Some typical values of the forbidden gap are 3.4 eV for Li0.6Ag0.4GaS2, 1.1 eV for AgTlS2, 1.8 eV for AgIn5S8, 1.23 eV for AgInSe2, 1.5 eV for BiAgOS and 2.8 eV for AgGaGeS4.